Al0.08In1.92Se3
Forbidden gap: 1.8 eV

CuInS0.4Se1.6
Forbidden gap: 0.99 eV

InI3 (P21/c)
Forbidden gap: 2.71 eV

Ba2YInTe5
Forbidden gap: 1.36 eV

zinc indium selenide (ZnIn2Se4)
Forbidden gap: 1.82 eV

Tl0.8In0.8Sn0.2Se2
Forbidden gap: 1.79 eV

Ga1.2In0.8O3
Forbidden gap: 3.82 eV

Ga1.8In0.2O3
Forbidden gap: 4.36 eV

InAs0.4Sb0.6
Forbidden gap: 0.1 eV

In1.2Ga0.8HgSe4
Forbidden gap: 1.79 eV